Measured properties

When Bi4BrI3O4 (P4/nmm, optical absorption edge) is measured, the band gap is 1.78 eV. When Cd0.265Zn0.735Se (F-43m, zincblende, spectroscopic ellipsometry, 300 K) is measured, the band gap is 2.3 eV. When Ni0.97Fe0.03O (R-3m, film, optical transmittance) is measured, the band gap is 3.58 eV. Researchers measured Ti0.99Ga0.01O2 (I41/amd, nanostructure, UV diffuse reflectance) and found that its band gap is 3.09 eV. When SnS0.07Se0.93 (Pnma, diffuse reflectance) is measured, the band gap is 0.94 eV. When InAs0.95Sb0.05 (F-43m, zinc blende, Fourier-transform photoluminescence, 300 K) is measured, the band gap is 0.32 eV. When CuGaTe2 (I-42d) is measured, the band gap is 1.2 eV. When HfSe2 (P-3m1, transmittance and thermoreflectance, 20 K) is measured, the band gap is 1.31 eV. When Lu2O3 (Ia-3, film, photoconductivity threshold) is measured, the band gap is 5.4 eV. Researchers measured Sr2MgWO6 (I4/m, powder, diffuse reflectance) and found that its band gap is 3.6 eV. When Ga2SeTe2 (F-43m, defect zincblende with ordered vacancy planes, optical transmission and reflectance) is measured, the band gap is 1.22 eV. When Ga2O3 (C2/m, film, monoclinic beta, UV-visible transmission) is measured, the band gap is 5.03 eV. Researchers measured ZnIn2Se4 (I-4) and found that its band gap is 1.82 eV. When Cu2GeS3 (Cc, film, photoluminescence) is measured, the band gap is 1.56 eV. Researchers measured AgCuS (Cmc21, powder, room-temperature orthorhombic (beta), diffuse reflectance, 300 K) and found that its band gap is 1.25 eV. When ZnS0.975Te0.025 (F-43m, film, band-edge peak of the photoluminescence excitation spectrum) is measured, the band gap is 3.59 eV.